Measured properties

composition & method & value [% of the Co moment] \\
\hline
CoS2 (Pa-3, 1.8 K): Approximate size of the moment residing on the sulfur atoms in the ferromagnetic state at 1.8 K, as a percentage of the moment on Co & experiment & 2 \\